Table 4. Gap of some solids
Material	Eg (eV)
TlS2	1.4
thallium monosulfide	0.9
Tl2SiSe3	2.1
Tl2Hg3S4	2.05
Bi6Tl3	0
CsTl0.9Cl3	2.5
CdTl2SnSe4	1.39
Tl0.8In0.8Sn0.2Se2	1.79
Cu2Tl2SnS4	1.4
Tl2TeBr6	2.06